The conduction band of zinc oxide (ZnO) lies 3.35 eV above its valence band. $E_g$(Bi0.6Dy0.4VO4) = 2.62 eV. FeAgO₂ ($E_g$ = 1.82 eV) is a semiconductor. Another example is Ba₃LaNb₃O₁₂, with an energy gap of approximately 4.07 eV. Pb₂VO₂(SeO₃)₂Cl is characterized by an energy gap of 2.41 eV. Te₂V₂O₉ has an energy gap of 2.0 eV. The energy gap of bismuth titanate niobate (Bi₃TiNbO₉) is approximately 3.1 eV. The conduction band of SrCaTa₂(NO₂)₂ lies about 2.35 eV above its valence band. BiGaTeO₆ possesses an energy gap of 3.49 eV. It takes 0.58 eV to lift an electron across the energy gap of Ba₃GeO.